Laboratory data

InP (F-43m, 295 K): Extra lattice thermal resistivity from mixing As onto the P sites of InP at room temperature: the coefficient C in W(x) = (1-x) W(InP) + x W(InAs) + C x(1-x) for InP(1-x)As(x), where positive means the alloy conducts heat worse than the interpolation between the end members. One value fitted to earlier measured conductivities of both In(P,As) and Ga(P,As) alloys by measurement -> value 25 cm K/W